Another example is LaMg0.6667Ta0.3333O3, with a band gap of 4.6 eV. SrSn(PO4)2 is characterized by a band gap of 3.76 eV. For ZrSiO4, Eg = 6.5 eV. LaNiO3 has a band gap of 0 eV. It is a metal. Another example is BaSrInO3F, with a band gap of 4.08 eV. Another example is NdCrO3, with a band gap of 3.1 eV.